KCeSiS4
Band gap: 2.68 eV

Si3(BiO3)4
Band gap: 4.35 eV

trivanadium silicide (V3Si)
Band gap: 0 eV

zirconium monosilicide
Band gap: 0 eV